Band gap
- LuCu₂Si₂: 0 eV
- LuPd₃: 0 eV
- Ir₃Lu: 0 eV
- LiLuF₄: 11.0 eV
- LuB₂Ru₃: 0 eV
- LuGe₂: 0 eV
- LuRhO₃: 2.2 eV
- LuNiAl: 0 eV
- Cd(LuS₂)₂: 2.5 eV
- LuGa₅Co: 0 eV